Nd₂Sn₂O₇ is characterized by a band gap of approximately 3.5 eV. B₄NdRh₄ has a band gap of 0 eV. It is a metal. NdHfO₂N and Nd₂O₃ have band gaps of 3.4 and 4.6 eV, respectively. For Nd₂Se₃, the band gap is approximately 1.6 eV. Consider CsNdTa₂O₇, which has a band gap of 4.4 eV.